composition	direction of the moments (experimental)
Cu2Si2Tb (I4/mmm, of the Tb moments, at 4.2 K, by neutron diffraction, on a powder, for Tb)	in the basal plane